How wide is the band gap in terbium(III) oxide (Tb2O3)? It's 3.8 eV.

With a band gap of 3.0 eV, Pb2Ti4O9F2 is a semiconductor.

Al23O27N5 has a band gap of about 6.2 eV.

How wide is the band gap in caesium metavanadate? It's 3.1 eV.

What is the band gap of Si3(BiO3)4? It is approximately 4.35 eV.

E_g(Y2GdSbO7) = 2.44 eV.

How wide is the band gap in Ca3Cu2O4Cl2? It's 1.4 eV.

The conduction band of AgSbO3 (ilmenite) lies about 2.4 eV above its valence band.

BiB2O4(OH) (E_g = 4.28 eV) is a wide-gap material.

Cobalt gallate is characterized by a band gap of about 3.55 eV.